What is the forbidden gap of W3P? It has none, as it is a metal.

Gd3WO6Cl3 has a 3.65 eV forbidden gap.